{"formula": "Zn0.6988Fe0.3012S (P63mc)", "source": "measured", "unit cell": "a = 3.838 Å, c = 6.283 Å"}
{"formula": "HoNi4Al (P6/mmm)", "source": "measured", "unit cell": "a = 4.935 Å, c = 4.044 Å"}